Some typical values of the band gap are 6.18 eV for CH₄N₂O and 2.55 eV for PbBiO₂Cl.